Table 5. Gap of some solids
Material	$E_g$ (eV)
LaRhSi₂	0
La₃Se₄Cl	1.75
LaTaO₂N	1.9
LaS₃Y	2.0
La₃Ru₈B₆	0
LaPt₂Si₂	0